Some typical values of the band gap are 0 eV for La7Ni3, 0 eV for Rh3La7, 9.7 eV for LaF3, 0 eV for Ir2La, 1.38 eV for La2Mn2Se2O3, 3.85 eV for CsLa2Ti2NbO10, 2.0 eV for CuLa3GeSe7, 0 eV for LaRu2, 4.6 eV for LaMg0.6667Ta0.3333O3 and 0 eV for LaMgNi4.